| Material | Band-gap energy (eV) |
|---|---|
| YbNiSn | 0 |
| NaYbSe2 | 1.9 |
| ZnAs2 | 0.92 |
| K2ZnSe2 | 3.4 |
| Cd0.9Zn0.1Te | 1.57 |
| Sr2ZnMoO6 | 2.7 |